Reported measurements

- LiTi2O4 (Fd-3m, powder, spinel): unit cell (measured) a = 8.405 Å
- HoSeO3F (P21/c): unit cell (measured) a = 6.578 Å, b = 6.887 Å, c = 7.183 Å
- Ce2O3 (P-3m1, powder, trigonal A-type sesquioxide, 2 K): unit cell (measured) a = 3.884 Å, c = 6.046 Å
- GdInAg2 (Fm-3m): unit cell (measured) a = 6.965 Å